| formula | unit cell, measured |
|---|---|
| LaYbSe3 (Cmcm) | a = 4.062 Å, b = 13.094 Å, c = 9.932 Å, 26.41 Å³ per atom |
| C7H6ClN3O4S2 (P1, 130 K) | 11.34 Å³ per atom |
| Ca2Fe2O5 (Pnma, 300 K) | a = 5.442 Å, b = 14.785 Å, c = 5.611 Å, 12.54 Å³ per atom |
| C9H8 (P21/c, 120 K) | 9.92 Å³ per atom |
| Ti2BRh6 (Fm-3m) | a = 7.819 Å |
| C12H14Ru (P212121, 100 K) | a = 5.953 Å, b = 7.958 Å, c = 19.791 Å |
| TiZr (P63/mmc) | a = 3.104 Å, c = 4.923 Å |
| Po (Pm-3m, 283 K) | a = 3.345 Å, 37.43 Å³ per atom |